Experimental results

composition & method & value [eV] \\
\hline
Cu (Fm-3m): Activation energy for tracer diffusion of dilute Co impurity atoms in bulk fcc Cu (a positive barrier for Co transport, not a heat of solution) & experiment & 2.2 \\